{"formula": "WO3 (P21/c): Measured lattice constant c (two octahedra high) of the tetragonal P4/ncc phase of WO3, at high temperature (the phase exists at about 800-900 degC)", "source": "experimental", "value [A]": 7.84}
{"formula": "Sr3Ti2O7 (I4/mmm, powder): Site-averaged (Ti,Fe)-O bond length along c to the outer apical oxygen (facing the rock-salt layer) with one Ti in 4 replaced by Fe; 1.887 A in undoped Sr3Ti2O7", "source": "experimental", "value [A]": 1.91}
{"formula": "GaN (P63mc, film): Er-N bond length of Er on the Ga site in GaN with under 0.4% Er: lower end of the reported range 2.14 to 2.23 A", "source": "experimental", "value [A]": 2.14}
{"formula": "SrSnO3 (Pnma, film): Average pseudocubic lattice parameter, (a²c)^(1/3), of a 3% La-doped SrSnO3 film with 80% of the Sr replaced by Ca (smaller than the 4.033 Å of the Ca-free film)", "source": "experimental", "value [A]": 3.973}
{"formula": "P (R-3m, 298 K): Shortest P-P distance between adjacent layers of A7 phosphorus under 6.05 GPa of hydrostatic pressure at 298 K (it shortens to 2.5658 A at 9.72 GPa)", "source": "experimental", "value [A]": 2.6198}
{"formula": "MgCl2 (R-3m, film, 2 layers, 115 K): Vertical spacing between the outermost Cl plane and the Mg plane beneath it in a 12 A (two-layer) MgCl2(0001) film on Pd(111), uncertainty 0.03 A; slightly larger than the bulk spacing of 1.33 A", "source": "experimental", "value [A]": 1.36}
{"formula": "CdSe (P63mc, film, 2 K): Wavelength of the band-to-band (type II) photoluminescence peak at 2 K of a wurtzite (0001) CdS/CdSe superlattice with 15 Å of CdS and 15 Å of CdSe per period (about 4 planes each); a longer wavelength means a smaller gap, and the peak moves by up to 0.1 eV with laser power", "source": "experimental", "value [A]": 7000}
{"formula": "Sm2MnNiO6 (P21/c, film): Out-of-plane lattice constant (long axis c of the P21/n cell) of a nearly random film with 47% Ni/Mn antisite disorder (Ni and Mn swapped, by EXAFS); unchanged within the 0.003 A error from 7.608 A at 5%", "source": "experimental", "value [A]": 7.605}
{"formula": "LaAlO3 (Pm-3m): Lattice constant a of cubic LaAlO3 compressed to a hydrostatic pressure of 31.47 GPa", "source": "experimental", "value [A]": 3.6423}
{"formula": "SnO2 (Pa-3, powder): Nearest-neighbour Sn-O bond length (six oxygen neighbours) in pyrite-type (Pa-3) SnO2 held at 44.5 GPa (absolute value)", "source": "experimental", "value [A]": 1.975}
{"formula": "SrSnO3 (Pnma, film): Average pseudocubic lattice parameter, (a²c)^(1/3), of a 3% La-doped SrSnO3 film with 40% of the Sr replaced by Ca (smaller than the 4.033 Å of the Ca-free film)", "source": "experimental", "value [A]": 4.014}
{"formula": "NbN (P-6m2, powder): Lattice constant c of NbN in the NiAs-type structure (anti-NiAs δ' phase, P63/mmc, two Nb layers per cell); WC-type NbN, with one Nb layer per cell, has a measured c of 2.772 Å", "source": "experimental", "value [A]": 5.538}